GaAs0.4P0.6 (Eg = 2.1 eV) is a semiconductor. What is the band gap of KCa2Fe4As4F2? It has none, as it is a metal. The conduction band of InAs0.81P0.19 lies 0.56 eV above its valence band. Eg(Ga2.25As0.75Se2.25) = 1.7 eV. The valence and conduction bands of OsAsS are separated by 1.3 eV. Pb2As2S5's band gap is 1.64 eV. Consider CdAs2, which has a band gap of about 1.0 eV. As0.72P0.28 is known to have a band gap of 0.17 eV. PrFe4As12 is metallic, so its band gap is 0 eV. Ar's band gap is 14.2 eV.